For Cs4CuSb2Cl12, E_g = 1.0 eV. For KCl, E_g = 8.5 eV. CuAlCl4 possesses a gap of 4.39 eV. For Cs2In2Cl6, the gap is about 3.0 eV. The accepted value for the gap of PbCl2 is around 4.88 eV. The gap of Ba0.999Eu0.001ClI is around 6.26 eV.